Measured properties

In the laboratory, DyGeRh (Pnma, from a Curie–Weiss fit, on a polycrystal) shows an effective paramagnetic moment of 11 μB. In the laboratory, Eu2In (Pnma, fitted from 100 to 300 K, from the magnetic susceptibility, on a polycrystal) shows an effective paramagnetic moment of 8.5 μB. In the laboratory, TbCuGe (P63mc) shows an effective paramagnetic moment of 9.8 μB.